What is the band gap of Ge3Rh5? It has none, as it is a metal.

The band gap of LuRh4B4 is 0 eV, as it is metallic.

The band gap of RhTe2 is 0 eV, as it is metallic.

LiRh is a metallic conductor, and has no band gap.

U2RhIn8 has a band gap of 0 eV. It is a metal.

What is the band gap of B4NdRh4? It has none, as it is a metal.

The conduction band of RhP2 lies 1.0 eV above its valence band.

BaRh2P2 has a band gap of 0 eV. It is a metal.

RhTh has no band gap: it is a metal.

Ge10Rh4Y5 has no band gap: it is a metal.